Reported measurements

KBSi2O6 (P212121, at 589 nm, least principal value) by measurement -> refractive index 1.561
CaWO4 (I41/a, at 2500 nm, along c) by measurement -> refractive index 1.885
Y3Al5O12 (Ia-3d, at 696.1 nm) by measurement -> refractive index 1.826
Al2O3 (R-3c, in the basal plane) by measurement -> refractive index 1.75